Table 4. Band-gap energy of some solids
Material	Eg (eV)
UMn₂Ge₂	0
Ni₂SnU₂	0